Table 8. Forbidden gap of some solids
Material	$E_g$ (eV)
CoHf2	0
NdCrO3	3.1